The accepted value for the gap of Cu2MnSnS4 is 1.59 eV.

NaHfCuS3 is known to have a gap of around 1.5 eV.